Sr3Ir4Sn13 is a metallic conductor, and has no band gap.

How wide is the band gap in Sr3.00N0.92O0.060Sb1.00? It's 1.15 eV.

For Sr3AlSb3, the band gap is 0.7 eV.

With a band gap of approximately 7.5 eV, SrCl2 is an insulator.